How wide is the band gap in Cu2I2Se6? It's approximately 1.95 eV. SnSe0.8Te0.2 is characterized by a band gap of 0.6 eV. Li0.2Na0.8AsSe2 possesses a band gap of 1.57 eV. PbTe0.6Se0.35S0.05 is a narrow-gap material. Its band gap is about 0.31 eV. LaS0.513Se0.487F is a semiconductor with a band gap of 2.35 eV. Silver aluminum diselenide (AgAlSe2) (Eg = 2.55 eV) is a semiconductor. Tl2SnSe3 and Hf3SeS5 have band gaps of 1.3 and 1.73 eV, respectively. Consider BGSe (BaGa4Se7), which has a band gap of 2.64 eV. Ga2GeSnSe6 has a 1.98 eV band gap.